[experimental] C8H4ClNOS (P-1, 93 K): unit cell = 11.5 Å³ per atom
[experimental] DyNi5Ge3 (Pnma, orthorhombic YNi5Si3-type, Pbnm setting, 100 K): unit cell = a = 6.79 Å, b = 19.07 Å, c = 3.85 Å
[experimental] MnNi (P4/mmm): unit cell = c = 3.52 Å
[experimental] TlH4NCl4 (I41/a): unit cell = a = 7 Å, c = 15.67 Å, 19.2 Å³ per atom
[experimental] Ce6S4BrN3 (Pnma): unit cell = a = 11.52 Å, b = 4.08 Å, c = 27.47 Å, 23.0 Å³ per atom
[experimental] Na4H14C2S4O17 (P-1, 296 K): unit cell = 10.5 Å³ per atom
[experimental] TiZnO3 (R3c, powder): unit cell = a = 5.09 Å, c = 13.72 Å
[experimental] PdS (P42/m, powder, 295 K): unit cell = a = 6.44 Å, c = 6.62 Å
[experimental] LaNiGe (I41md): unit cell = a = 4.21 Å
[experimental] LaPd3 (Pm-3m, 295 K): unit cell = a = 4.23 Å
[experimental] V2Cu2O7 (P-1): unit cell = 12.2 Å³ per atom
[experimental] CsCN5H (P212121, 200 K): unit cell = a = 6.07 Å, b = 8.56 Å, c = 17.83 Å, 14.5 Å³ per atom
[experimental] GaMo4Se8 (Imm2, 2 K): unit cell = a = 7.16 Å, b = 7.22 Å, c = 10.16 Å, 20.2 Å³ per atom
[experimental] B6H13C3N4 (P21/c, 296 K): unit cell = 8.7 Å³ per atom
[experimental] CuInS1.6Se0.4 (I-42d): unit cell = a = 5.58 Å, c = 11.15 Å
[experimental] Au4Si (Aea2, orthorhombic superstructure of distorted PtHg4 type, C2ce setting, 300 K): unit cell = a = 5.55 Å, b = 23.63 Å, c = 7.88 Å
[experimental] Ti0.6Nb0.4C0.5N0.4O0.1 (Fm-3m): unit cell = a = 4.34 Å
[experimental] Rb2ScSi4O10F (P21/m, 298 K): unit cell = 14.6 Å³ per atom
[experimental] NaS (P63/mmc): unit cell = a = 4.49 Å, c = 10.23 Å
[experimental] Eu0.876Ba0.124O (Fm-3m): unit cell = a = 5.19 Å
[experimental] AlPt2 (Pmma): unit cell = a = 16.3 Å, b = 3.92 Å, c = 5.44 Å
[experimental] CaFe0.514Pd0.486As2 (Cmcm, orthorhombic 112-type with longitudinal As zigzag chains, 120 K): unit cell = a = 4.07 Å, b = 17.63 Å, c = 4.15 Å
[experimental] RbLuS2 (R-3m): unit cell = a = 3.97 Å, c = 22.82 Å
[experimental] PrNi2P2 (I4/mmm): unit cell = a = 3.95 Å, c = 9.49 Å
[experimental] C12H10AgN3O5 (C2, 100 K): unit cell = 10.4 Å³ per atom
[experimental] CsNb4Cl11 (Pmma): unit cell = a = 16.19 Å, b = 6.91 Å, c = 6.67 Å, 23.3 Å³ per atom
[experimental] C18H14MnN8O4 (P-1, 298 K): unit cell = 12.5 Å³ per atom
[experimental] MoH14C4S4N2 (P-1, 293 K): unit cell = 12.0 Å³ per atom
[experimental] YCCl (C2/m): unit cell = b = 3.71 Å, c = 9.33 Å
[experimental] NiPS (P213): unit cell = a = 5.54 Å, 14.2 Å³ per atom
[experimental] NiS (R3m, millerite, hexagonal setting): unit cell = a = 9.59 Å, c = 3.17 Å
[experimental] TbMgPb (I4/mmm, powder, 295 K): unit cell = a = 4.42 Å, c = 15.99 Å